The band-gap energy is 2.83 eV for Cs3Sb1.48Bi0.52Cl9, 4.83 eV for RbPb2Cl5, 2.53 eV for C16H24Cl4CuN2, 2.21 eV for Cd4P2Cl3, 4.74 eV for samarium oxychloride, 3.1 eV for Ba1.724H2.447Cl, 4.17 eV for CsAgCl2, 1.65 eV for Ba3FeS4Cl, 2.4 eV for Cu(OH)Cl and 1.4 eV for RhSeCl.